MnSe (E_g = 2.5 eV) is a semiconductor. Cu₂GeSe₃ has a 0.78 eV band gap. For Zn0.33Cd0.67Se, E_g = 1.99 eV. Another example is KHfCuSe₃, with a band gap of around 1.3 eV. NbAgSe₂O₇ (E_g = 3.12 eV) is a wide-gap material. TlGaSn₂Se₆ exhibits a band gap of about 1.86 eV.